Laboratory data

Fe2B (I4/mcm, 295 K): Room-temperature saturation magnetization (at 2 T) of cobalt-alloyed Fe2B with Ir replacing Fe on 2.5% of the metal sites, (Fe0.675Co0.3Ir0.025)2B; Ir lowers it to this value from 143.3 A m2/kg in Ir-free (Fe0.7Co0.3)2B by measurement -> value 138.2 A m2/kg